Lead(II) selenite (PbSeO3) has a 3.17 eV gap.

NbPbS3 has no gap: it is a metal.

Cs4PbI6's gap is approximately 3.38 eV.

Pb3Yb has a gap of 0 eV. It is a metal.

For Pb0.94Sn0.06Se0.94Te0.06, the gap is around 0.16 eV.

Consider lead magnesium niobate, which has a gap of around 3.41 eV.

The gap of Pb4SeBr6 (1.6 eV) is narrower than that of Ag2PbSiS4 (1.87 eV).

The valence and conduction bands of lead(IV) oxide are separated by around 1.7 eV.

The gap of PbTe0.45Se0.35S0.2 is 0.34 eV.